Table 8. Band gap of some solids
Material	$E_g$ (eV)
CdMo6S8	0
MgAl2S4	4.14
Tm2S3	2.43
Pb2As2S5	1.64
NbS3 (P21/m)	0.38
Li2Mg2Ge2S6	3.18